Experimental results

composition & method & unit cell \\
\hline
CoH18OsC6S6N12 (R-3) & experiment & a = 12.368 Å, c = 11.83 Å, 11.87 Å³ per atom \\